NdZnAsO
Bandgap: 1.9 eV

neodymium stannate (Nd2Sn2O7)
Bandgap: 3.5 eV

neon (Ne)
Bandgap: 21.58 eV

Ni12P5
Bandgap: 0 eV

nickelous oxide
Bandgap: 3.85 eV

Y3Ni
Bandgap: 0 eV

Cu0.8Ni0.2
Bandgap: 0 eV

Bi3Ni
Bandgap: 0 eV

U3Bi4Ni3
Bandgap: 0.1 eV

LaNi2AsN
Bandgap: 0 eV